In0.99Ga0.01As
Band gap: 0.41 eV

BaGa2Sb2
Band gap: 0.35 eV